Some typical values of the band gap are 4.0 eV for BaMg3SiN4, 0 eV for CeRuSiH, 1.08 eV for Ru2Si3 (orthorhombic), 5.96 eV for Sr3MgSi2O8, 0 eV for CeRh2Si2 and 1.55 eV for CdSiAs2.